Values from experiment

| formula | value [kcal/mol], measured |
|---|---|
| Cu2O (Pn-3m): Enthalpy to form copper vacancies in Cu2O by taking up oxygen (1/4 O2 per vacancy), from the rise of the oxygen excess with temperature at fixed O2 pressure (excess goes as pO2^0.27; positive means endothermic) | 21.7 |
| GaP (F-43m): Interaction parameter Ω of GaP-GaAs solid solutions, with mixing enthalpy = Ω x(1-x) and positive meaning endothermic; one of four model-dependent literature fits to measured phase boundaries | 1 |
| GeO2 (P3221, powder, 298 K): Enthalpy of the transition from quartz-type (hexagonal) to rutile-type (tetragonal) GeO2 at 298 K, per mole of GeO2: H(rutile) minus H(quartz); negative means rutile is lower (±0.34) | -6.08 |
| GeO2 (P3221, powder): Enthalpy of the transformation from rutile-type (tetragonal) to quartz-type (hexagonal) GeO2 at the high transformation temperature, per mole of GeO2: H(quartz) minus H(rutile); positive means rutile is lower (±0.6) | 5.05 |
| KCl (Fm-3m): Reduced enthalpy of mixing, H_mix/(x_NaCl*x_KCl), of rock-salt K0.5Na0.5Cl (50% of K replaced by Na) relative to pure KCl and NaCl, per mole of formula units (four times the mixing enthalpy itself); positive means mixing is endothermic | 4.23 |
| Fe (Im-3m): Latent heat of the first-order transition between the bcc and the high-temperature fcc phase in Fe with 50 at% Co (positive: heat absorbed on going from bcc to fcc) | 1.3 |
| InP (F-43m): Mixing-enthalpy interaction parameter Omega = dH_mix/[x(1-x)] of disordered zinc-blende In(1-x)Ga(x)P at x = 0.5, per mole of cation-anion pairs, relative to InP and GaP; positive means endothermic mixing. Indirect, from a fit to measured liquidus and solidus lines (fourth of four quoted experiments) | 3.25 |
| InP (F-43m): Mixing-enthalpy interaction parameter Omega = dH_mix/[x(1-x)] of disordered zinc-blende In(1-x)Ga(x)P at x = 0.5, per mole of cation-anion pairs, relative to InP and GaP; positive means endothermic mixing. Indirect, inferred from high-temperature experimental data; uncertainty 1 kcal/mol | 3 |